Measured properties

composition & method & value [A] \\
\hline
Pt (Fm-3m): Cubic lattice constant of fcc Pt compressed to 10.06 ± 0.30 GPa (ruby scale, helium medium) at room temperature, down from 3.92268 A at ambient pressure & experiment & 3.8808 \\